Nd3WO6Cl3 is a wide-gap material whose band gap is 3.66 eV. The valence and conduction bands of CsPbBr2.7Cl0.3 are separated by 2.36 eV. The band gap of CuAlCl4 is 4.39 eV. Cs2SnCl4.86Br1.14 is a wide-gap material. Its band gap is about 4.03 eV. HfNCl is characterized by a band gap of around 3.5 eV. Going from CuHgSCl to TlCl, the band gap rises from 1.52 eV to 3.2 eV. Cd3PCl3 is known to have a band gap of around 2.7 eV. The band gap in Ba2B5O9Cl amounts to 6.56 eV. CaCl2 has a band gap of around 10.5 eV.